Band gap
- BaCuTeF: 2.3 eV
- BaZr0.96Fe0.04O3: 3.4 eV